Bandgap
- Y6Si2.5S14: 2.4 eV
- Ag2CdSiS4: 2.56 eV
- barium thioaluminate (BaAl2S4): 4.1 eV
- Cs2HgSn3S8: 2.72 eV
- Li6PS5I: 3.91 eV
- RuAsS: 1.2 eV